UBi₂ is metallic, so its band gap is 0 eV.

For UAs, the band gap is zero.

URhGa is metallic, so its band gap is 0 eV.

The accepted value for the band gap of Cs₂UCl₆ is 3.17 eV.